Neodymium(II) oxide has a band gap of 0 eV. It is a metal. The band gap in Sr0.93La0.07TiO3 amounts to around 3.15 eV. La₅Cu₆O₄S₇ is characterized by a band gap of 2.0 eV. Strontium yttrate is characterized by a band gap of approximately 6.1 eV.